| Crystal | Gap (eV) |
|---|---|
| strontium monoaluminate (SrAl2O4) | 6.5 |
| KAl0.33Te1.67O6 | 2.05 |
| Ca3Al2Ge3O12 | 6.0 |
| Zr2Al | 0 |
| calcium thioaluminate (CaAl2S4) | 4.63 |
| aluminum (Al) | 0 |
| Al0.8Ga0.2Sb | 1.49 |
| Al0.2Ga1.8O3 | 4.79 |
| americium | 0 |
| argon (Ar) | 14.2 |